Table 5. Band gap of some solids
Material	$E_g$ (eV)
Cu2GeS1.8Se1.2	1.43
Sr4V2(Se2O7)3	2.66
CuAlGeSe4	2.25
AuSe	0.6